Hf0.3Ti0.7Se2 is a narrow-gap material with a forbidden gap of about 0.1 eV.

The forbidden gap of Ti0.99Sn0.01O2 is 3.32 eV.

For TiSe2, the forbidden gap is around 0.08 eV.

Ti0.25Zr0.75 is a metal ($E_g$ = 0 eV).

Ti75Nb25 has no forbidden gap: it is a metal.

The forbidden gap of AgTh2 is 0 eV, as it is metallic.

What is the forbidden gap of B2Ru3Th? It has none, as it is a metal.

ThO2 has a forbidden gap of 5.75 eV.

Ir3Th is a metallic conductor, and has no forbidden gap.

ThNi2B2C has a forbidden gap of 0 eV. It is a metal.